Ag2SrSiS4
Band-gap energy: 2.08 eV

Ag2O
Band-gap energy: 1.2 eV

AgBi(PSe3)2
Band-gap energy: 1.4 eV

AgInSnSe4
Band-gap energy: 0.94 eV

CdAg
Band-gap energy: 0 eV

Ag2BaSiSe4
Band-gap energy: 1.83 eV